| Compound | Band gap (eV) |
|---|---|
| Sm2O3 | 5.0 |
| SrLa4Ti4O15 | 3.82 |